Pr3WO6Cl3 is a wide-gap material whose bandgap is 3.34 eV. Sb4Cl2O5 has a 3.4 eV bandgap. SrCl2 possesses a bandgap of 7.5 eV. Consider BiTeCl, which has a bandgap of approximately 0.7 eV.